| compound | unit cell, experimental |
|---|---|
| Ag2SO3 (P21/c) | 14.69 Å³ per atom |
| Cu3As0.736Sb0.264S4 (I-42m, 297 K) | a = 5.315 Å, c = 10.536 Å |
| BiMn2O5 (Pbam, powder, orthorhombic Pbam, phase P1 (magnetic ground state), 10 K) | a = 7.53 Å, b = 8.528 Å, c = 5.754 Å |
| La3Ge3Br2 (C2/m) | 27.17 Å³ per atom |